PbCrO4 possesses a band gap of approximately 2.3 eV.

CsPbCO3F has a band gap of about 4.15 eV.

PbSeO4 has a wider band gap (4.3 eV) than Pb2.2Sn0.8O4 (2.5 eV).